Cu2V2O7 has a wider bandgap (2.2 eV) than CsCuZrS3 (1.42 eV).

LaCuGa3 has no bandgap: it is a metal.

The conduction band of Cu2BaSnSe2S2 lies 1.63 eV above its valence band.